| Compound | E_g (eV) |
|---|---|
| Hg₃Te₂UCl₆ | 2.6 |
| Sr₂Cu(ClO)₂ | 2.0 |
| Bi₄Cl₃IO₄ | 2.24 |
| silver(I) chloride (AgCl) | 3.2 |
| LaCoAsO | 0 |
| LaCo₂P₂ | 0 |